Reported measurements

According to lab measurements, LaN5Si3 (P212121) has a Ce3+ absorption energy of 3.56 eV.